Reported measurements

VC0.87 (Fm-3m) | measured | unit cell a = 4.165 Å
Mn2OBO3 (P21/c, powder, monoclinic warwickite, charge ordered, P21/n setting, 300 K) | measured | unit cell a = 9.29 Å, b = 9.538 Å, c = 3.244 Å
Ba2CaWN4 (Fddd, 293 K) | measured | unit cell a = 10.873 Å, b = 11.993 Å, c = 17.937 Å, 18.27 Å³ per atom
Cu4Si2NiS7 (C2) | measured | unit cell 17.69 Å³ per atom
Os2B3 (P63/mmc) | measured | unit cell a = 2.909 Å, c = 12.945 Å
LiAg3(IrO3)2 (C2/m, powder) | measured | unit cell a = 5.275 Å, b = 9.137 Å, c = 6.483 Å
CrP (Pnma) | measured | unit cell a = 5.366 Å, b = 3.13 Å, c = 5.94 Å, 12.47 Å³ per atom
Fe1.9576Al0.0424O3 (R-3c) | measured | unit cell a = 5.032 Å, c = 13.758 Å